For CuInSe2, $E_g$ = 1.02 eV. The valence and conduction bands of In0.91Ga0.09As are separated by 0.47 eV. The forbidden gap of InAs0.66P0.34 is approximately 0.7 eV. InP possesses a forbidden gap of 1.35 eV. Ga0.878In0.122As0.113Sb0.887 is known to have a forbidden gap of 0.58 eV. It takes approximately 2.3 eV to lift an electron across the forbidden gap of Li2In2GeSe6. With a forbidden gap of approximately 1.32 eV, CuIn5Se8 is a semiconductor. For Cs2PtI6, the forbidden gap is 1.3 eV. With a forbidden gap of 1.93 eV, Hg3Te2I2 is a semiconductor. Cs3Cu2I5 possesses a forbidden gap of 3.8 eV.